LaS3Y (E_g = 2.0 eV) is a semiconductor. Lanthanum diantimonide (LaSb2) is a metal, with no energy gap.